For HfSe2, E_g = 1.13 eV. For SnS1.25Se0.75, the gap is 1.71 eV.